ScCuS2 is known to have a band gap of 2.05 eV.

CdSc2S4's band gap is approximately 2.3 eV.